YbFe2Al10 is a metal, with no bandgap.

For AgAlS2, Eg = 3.13 eV.